The band gap of CuIn5S8 is approximately 1.3 eV. InCuSnS4 is a semiconductor whose band gap is 1.52 eV. For Cu2ZnSnS1.84Se2.16, $E_g$ = 1.27 eV. The band gap of CeCu2Si2 is 0 eV, as it is metallic. The valence and conduction bands of CuTaO3 are separated by around 2.23 eV. CuInS0.8Se1.2 is a semiconductor with a band gap of about 1.09 eV.